LiBa2InS4 is known to have a band gap of 3.05 eV. LiMgN is a wide-gap material with a band gap of 3.3 eV. For Li2Cd3(SeO3)4, the band gap is about 4.88 eV. Li2SrSiS4 is a wide-gap material with a band gap of around 3.94 eV. How wide is the band gap in Li2CdGeS4? It's 3.15 eV. Take the band gap of Li2ZnGeS4 to be 4.07 eV. Li2MnSn3S8 is a semiconductor. Its band gap is about 1.28 eV. What is the band gap of LiAl? It has none, as it is a metal. Li2BaGeSe4 is a semiconductor with a band gap of about 2.4 eV. Li2CdGeSe4 exhibits a band gap of 2.5 eV.